Experimental results

- LaScO3 (Pnma, powder, 295 K): ScO6 bond-length distortion (mean squared relative deviation of the six Sc-O distances from their mean, average structure) with 40% of the La replaced by Y (0.099e-4 in LaScO3): value (lab-measured) 0.119 1e-4